When SrFe0.9V0.1O2.8 (Pm-3m, 295 K) is measured, the unit cell is a = 3.895 Å.